FeGa5U has no band gap: it is a metal. UPd2In has no band gap: it is a metal.